formula	unit cell (measured)
CuH6BrN2 (C2/c, 100 K)	11.30 Å³ per atom
PmPo (Fm-3m)	a = 6.36 Å, 32.16 Å³ per atom
BiBr3 (P21/c)	33.01 Å³ per atom
H4C6SN3O3F9 (P21/c, 300 K)	12.80 Å³ per atom
YTe (Fm-3m)	a = 6.095 Å, 28.30 Å³ per atom
CePtCd (P-62m, powder)	c = 4.091 Å
Mo0.813Zr0.034B2 (P6/mmm)	a = 3.044 Å, c = 3.158 Å
NdNi9Si4 (I4/mcm, powder)	c = 11.457 Å
Li2ZrF6 (P-31m)	a = 4.98 Å, c = 4.66 Å, 11.12 Å³ per atom
Na6MnSe4 (P63mc)	a = 9.41 Å, c = 7.273 Å
TaC (Fm-3m, polycrystal)	a = 4.453 Å
Ba3Y4O9 (R3, powder, 293 K)	a = 6.11 Å, c = 25.187 Å
Mg (P63/mmc, powder, hcp, 300 K)	a = 3.209 Å, c = 5.211 Å
EuIBr (Pnma, 293 K)	a = 8.372 Å, b = 4.74 Å, c = 9.799 Å, 32.41 Å³ per atom
NaNiF3 (Cmcm, 293 K)	a = 3.029 Å, b = 10.053 Å, c = 7.394 Å, 11.26 Å³ per atom
KTa0.75Nb0.25O3 (Pm-3m)	a = 3.99 Å
CsAlAs3H5O12 (Cc, 293 K)	11.69 Å³ per atom
Ga0.9866Ta0.8934Nb0.1Cr0.02O4 (P2/c)	a = 4.592 Å, b = 5.567 Å, c = 4.963 Å
OsPt3 (Fm-3m)	a = 3.895 Å
K2Ge2Se5 (P21/c, 100 K)	31.09 Å³ per atom
C8H9 (C2/c, 123 K)	8.36 Å³ per atom
NaCoO2 (R-3m, O3 three-layer trigonal, hexagonal setting)	a = 2.889 Å, c = 15.609 Å
BN (F-43m)	a = 3.617 Å
GdCo5 (P6/mmm)	a = 4.96 Å, c = 3.97 Å
Cu3VS4 (P-43m, nanostructure)	a = 5.396 Å
Tl4Mo5O17 (P-1)	16.20 Å³ per atom
HfSiTe (P4/nmm)	a = 3.67 Å, c = 9.73 Å, 21.84 Å³ per atom
Zr2Co (I4/mcm, powder, 293 K)	a = 6.358 Å, c = 5.5 Å
K2ZnSe2 (Ibam, powder)	b = 13.114 Å
C5H3N2O2 (P21/c, 295 K)	10.96 Å³ per atom
LaRhIn2 (Cmcm, polycrystal)	c = 7.951 Å
YCo2 (Fd-3m)	a = 7.22 Å